Table 5. Band gap of some solids
Material	Eg (eV)
Cu2Lu	0
CuAlBr4	4.39